Measured properties

ZnO (P63mc, 300 K) | experimental | heat capacity 40 J/(mol K)
CeO2 (Fm-3m, 298.15 K) | experimental | heat capacity 62 J/(mol K)
NiSO4 (Cmcm, 298.15 K) | experimental | heat capacity 98 J/(mol K)
MgH14SO11 (P212121, powder, 298.15 K) | experimental | heat capacity 383 J/(mol K)
U3O8 (Amm2, 298.15 K) | experimental | heat capacity 238 J/(mol K)
K2ReCl6 (Fm-3m, 298 K) | experimental | heat capacity 215 J/(mol K)
Bi2S3 (Pnma, 298.15 K) | experimental | heat capacity 122 J/(mol K)
Na2WO4 (Fd-3m, 298 K) | experimental | heat capacity 140 J/(mol K)
In2Se3 (R3m, 298.15 K) | experimental | heat capacity 124 J/(mol K)
Mn (I-43m, 298.15 K) | experimental | heat capacity 26 J/(mol K)
Ce (Fm-3m, 298.15 K) | experimental | heat capacity 27 J/(mol K)
SiO2 (P3221, at 296 K) | experimental | heat capacity 44 J/(mol K)
BAs (F-43m, 300 K) | experimental | heat capacity 35 J/(mol K)
MoO3 (Pnma, 298.15 K) | experimental | heat capacity 75 J/(mol K)
SrCu2As1.68Sb0.32 (I4/mmm, 300 K) | experimental | heat capacity 123 J/(mol K)
SrRu2As2 (I4/mmm, polycrystal, 295 K) | experimental | heat capacity 120 J/(mol K)